Cu₂BaSnS₄
Band gap: 1.95 eV

Cu₃Cd₂In₃S₈
Band gap: 1.43 eV

CuInS0.4Se1.6
Band gap: 0.99 eV

Cu₂I₂Se₆
Band gap: 1.95 eV

BaCu₃InS₄
Band gap: 2.02 eV

InCuSeS
Band gap: 1.2 eV

UAuCu₄
Band gap: 0 eV

Cu₃TiO₄
Band gap: 2.15 eV

InCuSnS₄
Band gap: 1.52 eV

BaCuSF
Band gap: 3.2 eV